Laboratory data

[lab-measured] Sc3GaC (Pm-3m, powder): unit cell = a = 4.47 Å
[lab-measured] LiAl (Fd-3m): unit cell = a = 6.38 Å
[lab-measured] NbBi4ClO8 (Pna21): unit cell = a = 28.75 Å, b = 5.5 Å, c = 5.49 Å, 15.5 Å³ per atom
[lab-measured] U2CrN3 (Immm, powder): unit cell = b = 3.74 Å
[lab-measured] Ba2TbSbO6 (Fm-3m): unit cell = a = 8.45 Å, 15.1 Å³ per atom
[lab-measured] CsInSn2S6 (R-3m, layered SnS2-derived, trigonal, hexagonal setting, 293 K): unit cell = c = 25.91 Å
[lab-measured] TaI2O (C2/m): unit cell = a = 15.3 Å, b = 3.86 Å, c = 7.47 Å
[lab-measured] SrCdB2O5 (C2/c, 296 K): unit cell = 11.9 Å³ per atom
[lab-measured] Zn0.9653Cd0.0347S (F-43m, 298 K): unit cell = a = 5.42 Å
[lab-measured] NdP5O14 (P21/c, 160 K): unit cell = 12.8 Å³ per atom
[lab-measured] SbAsO4 (P21/m): unit cell = a = 4.79 Å, b = 6.92 Å, c = 5.31 Å
[lab-measured] FeClO (Pmmn): unit cell = a = 3.3 Å, b = 3.75 Å, c = 7.65 Å, 15.8 Å³ per atom